For Mo3Pt, the forbidden gap is zero. La3Pt4 is metallic, so its forbidden gap is 0 eV.